E_g(Sb2Se3) = 1.2 eV. How wide is the band gap in PbTe0.5Se0.35S0.15? It's 0.33 eV. ZnGa2Se4 is a semiconductor with a band gap of 2.2 eV. With a band gap of 2.41 eV, Rb2MnP2Se6 is a semiconductor.